Table 8. Band gap of some solids
Material	$E_g$ (eV)
Pb9Sb8S21	1.5
PbFe0.5Nb0.5O3	2.67
PbSb2S4	1.13
dicalcium plumbide	0.46
strontium orthoplumbate	1.75
Pb7Sb8S19	1.4